What is the forbidden gap of LaRhSi₂? It has none, as it is a metal. La₂MoO₆ has a forbidden gap of 3.65 eV.